Laboratory data

Task: give the experimental result for KCoH3C3O6 (P6322, 180 K).
Answer: unit cell a = 6.993 Å, c = 8.444 Å, 12.77 Å³ per atom

Q: What unit cell has been measured for CoCO3 (R-3c, powder, calcite structure, 300 K)?
A: a = 4.66 Å, c = 14.979 Å.

Q: What unit cell has been measured for BaZrS3 (Pnma, powder, distorted perovskite, Pnma setting)?
A: a = 7.061 Å, b = 9.977 Å.

Q: What unit cell has been measured for V2O5 (Pmmn, alpha, orthorhombic layered, Pmnm setting)?
A: a = 11.512 Å, b = 4.371 Å, c = 3.564 Å.